Table 9. Band-gap energy of some solids
Material	Eg (eV)
U2RhIn8	0
CdIn2Se4 (α)	1.51
Ga1.4In0.6O3	3.98
InS	1.9
Al1.04In0.96P2	2.3
InN	0.7
In2Cu0.9AgTe4	0.89
Ba2YInSe5	2.31
InSb2Se4Br	1.35
Sr2InO3CuSe	1.88